CaSnO3 (Eg = 4.4 eV) is a wide-gap material.

Ca3GeO is a semiconductor. Its band gap is about 0.8 eV.